Table 5. Band gap of some solids
Material	Eg (eV)
LaSn₃	0
La₃SnGa₅O₁₄	4.6
HfNiSn	0.49
Sn₄As₃	0
YbNiSn	0
Cu2.05Mn0.98Sn0.99Se4	1.21
Li₂CdSnSe₄	2.2
Nb₂SnC	0
LaNiSn	0
Cs₂Sn₂IBr₅	1.71